Mn₂O₃
Band gap: 0.45 eV

Co(IO₃)₂
Band gap: 3.7 eV

HoFe0.5Cr0.5O3
Band gap: 1.94 eV

Ba1.9Eu0.1MgSi2O7
Band gap: 6.89 eV